| Compound | $E_g$ (eV) |
|---|---|
| CsSnCl1.5Br1.5 | 2.26 |
| Ca2SnO4 | 5.05 |
| Nb2Sn2O7 | 2.3 |
| Cu2ZnSnS1.84Se2.16 | 1.27 |
| Ag2BaSnSe4 | 1.42 |
| SnI2(O3F)2 | 4.08 |